gallium (Ga)
Bandgap: 0 eV

AgGaSiSe4
Bandgap: 2.63 eV

Cs2Ga2Se5
Bandgap: 2.08 eV

Lu2CoGa8
Bandgap: 0 eV